Reported measurements

Experiments find that DyFe5Al7 (I4/mmm, 2 K) has a saturation moment per atom of 0.1615 μB. Experiment gives EuZn2Ge2 (I4/mmm, powder, 2 K) a saturation moment per atom of 1.32 μB. Experiments find that CdCr2Se4 (Fd-3m) has a saturation moment per atom of 0.8543 μB. Experiment gives CeFeNi4 (P6/mmm, 4 K) a saturation moment per atom of 0.55 μB. Experiments find that Fe3S4 (Fd-3m, powder, 5 K) has a saturation moment per atom of 0.5343 μB. Experiments find that Ca2FeMoO6 (P21/c, ceramic, B-site ordered monoclinic double perovskite, 5 K) has a saturation moment per atom of 0.36 μB. Experiment gives Co2FeGa (Fm-3m) a saturation moment per atom of 1.26 μB. Experiment gives NdCo9Si4 (I4/mcm, 2 K) a saturation moment per atom of 0.251 μB. Experiment gives V0.3Cr0.7S1.5 (R-3, 5 K) a saturation moment per atom of 0.048 μB. Experiment gives Fe0.2Ni0.8 (Fm-3m) a saturation moment per atom of 1.06 μB. Experiment gives GaV4S8 (R3m, powder, rhombohedral lacunar spinel, 1.5 K) a saturation moment per atom of 0.06769 μB. Experiment gives NaCrTe2 (P-3m1, 2 K) a saturation moment per atom of 0.65 μB. Experiments find that GdFeAl (P63/mmc, 5 K) has a saturation moment per atom of 1.933 μB. Experiments find that Zn0.16Fe2.84O4 (Fd-3m, nanostructure, inverse spinel, 5 K) has a saturation moment per atom of 0.7086 μB. Experiment gives SmMn2Ge2 (I4/mmm, powder, 1.5 K) a saturation moment per atom of 0.68 μB. Experiment gives GdCrO4 (I41/amd, powder, 4 K) a saturation moment per atom of 1.312 μB.